Vanadium aluminum carbide is a metallic conductor, and has no band gap.

For Cs2LiVO4, $E_g$ = 3.7 eV.